cuprous aluminum chloride (CuAlCl4)
Band gap: 4.39 eV

niobium(V) chloride
Band gap: 2.7 eV